Reported measurements

composition, source, elastic constant C11 [GPa]
VSi2 (P6222), experimental, 357.8
"Pr (P63/mmc, 295 K)", experimental, 49.4